Measured properties

composition, source, value [1e-6 eV/atm]
"Bi2Te3 (R-3m): Hydrostatic pressure coefficient dEg(0)/dP of the thermal energy gap of Bi2Te3 (zero-temperature value from resistivity), from 1 to 30,000 atm (about 3 GPa); negative means the gap narrows under compression, here from 0.171 eV to 0.104 eV", lab-measured, -2